Another example is RbHfCuS3, with a band gap of 1.7 eV. RbCdCO3F is an insulator. Its band gap is 5.35 eV. Another example is PuS, with a band gap of 0.24 eV. Pu is a metallic conductor, and has no band gap.